Reported measurements

compound	birefringence (lab-measured)
La3Ga5SiO14 (P321, at 589.3 nm, optically positive)	0.011